The band gap is 0.48 eV for V₂PO₅, 3.64 eV for CsNdNb₂O₇, 3.79 eV for CaLa₄Ti₄O₁₅, 3.9 eV for cadmium tellurite (CdTeO₃), 2.2 eV for NiMoO₄ (C2/m), 5.5 eV for lutetium(III) oxide, 4.06 eV for Li₂ZrTeO₆, 1.8 eV for silver metagermanate (Ag₂GeO₃), 2.63 eV for silver dimolybdate (Ag₂Mo₂O₇) and 0.8 eV for BiCuSeO.